Table 1. Band-gap energy of some solids
Material	$E_g$ (eV)
CuHgSCl	1.52
HgI	2.37